Consider GeBi4Te7, which has a band gap of approximately 0.21 eV. The band gap of AuIn5Te8 is around 0.77 eV. Another example is Cu2Te, with a band gap of 1.04 eV. With a band gap of 0.34 eV, PbTe0.45Se0.35S0.2 is a narrow-gap material.